{"formula": "CH2O (Pna21, with the calculated share of vibrations taken off, from the enthalpy of sublimation)", "source": "lab-measured", "lattice energy [kJ/mol]": 73.6}